composition & method & mean speed of sound [km/s] \\
\hline
Ag (Fm-3m) & experiment & 1.817 \\